| Material | Forbidden gap (eV) |
|---|---|
| titanium trisulfide | 1.07 |
| KTiNbO5 | 3.6 |